Reported measurements

Task: give the experimental result for Co3Sb4O6F6 (I-43m, 293 K).
Answer: unit cell a = 8.176 Å, 14.38 Å³ per atom

Q: What unit cell has been measured for Th3Sb4 (I-43d)?
A: a = 9.366 Å.

Q: What unit cell has been measured for C13H9Se (P-1, 292 K)?
A: 11.06 Å³ per atom.

Q: What unit cell has been measured for C5H3ClN2O2 (P1, 100 K)?
A: a = 3.76 Å, b = 5.864 Å, c = 7.019 Å.

Task: give the experimental result for AgHgAsS3 (Cc).
Answer: unit cell a = 6.643 Å, c = 7.732 Å

Task: give the experimental result for MnO2 (P42/mnm).
Answer: unit cell a = 4.398 Å, c = 2.873 Å, 9.26 Å³ per atom

Q: What unit cell has been measured for C4H9O2N3 (Pna21, 298 K)?
A: a = 11.945 Å, b = 5.344 Å, c = 9.527 Å, 8.45 Å³ per atom.

Task: give the experimental result for BPPbO5 (P3221).
Answer: unit cell a = 6.91 Å, c = 6.871 Å

Q: What unit cell has been measured for HgCr2O4 (Fd-3m, powder)?
A: a = 8.658 Å.

Task: give the experimental result for MgAlB4 (P6/mmm, powder).
Answer: unit cell a = 3.052 Å, c = 6.711 Å

Task: give the experimental result for Cd4OF6 (P42/nmc, 293 K).
Answer: unit cell a = 7.499 Å, c = 5.406 Å, 13.82 Å³ per atom

Q: What unit cell has been measured for Tb(HO)3 (P63/m)?
A: a = 6.315 Å, c = 3.603 Å.